Laboratory data

formula & method & unit cell \\
\hline
La3InO (Pm-3m, powder) & experiment & a = 5.19 Å \\
CuSnF6 (R-3) & experiment & a = 5.13 Å, c = 13.82 Å, 13.1 Å³ per atom \\
Al(HO)3 (P212121) & experiment & c = 7.26 Å \\
Sr2BN2Cl (Pnma) & experiment & a = 12.41 Å, b = 4.16 Å, c = 9.17 Å, 19.7 Å³ per atom \\
Ba7Ir6O19 (C2/m) & experiment & 14.6 Å³ per atom \\
ThCuAsO (P4/nmm) & experiment & c = 8.44 Å \\
Mg0.2Fe2.8O4 (Fd-3m) & experiment & a = 8.4 Å \\
CrP2 (C2/m) & experiment & a = 8.21 Å, b = 3.03 Å, c = 7.1 Å \\